The bandgap is 1.55 eV for Ca3N2, 8.3 eV for La2CaB10O19, 3.85 eV for CaSe and 2.3 eV for CaSnN2.